Table 4. Band-gap energy of some solids
Material	Eg (eV)
TiNi2Sn	0
lithium hexatitanate	3.52